Zn2InGaO5's forbidden gap is about 3.23 eV. The forbidden gap of Cu2Ga2.4ZnS5.6 is 2.3 eV.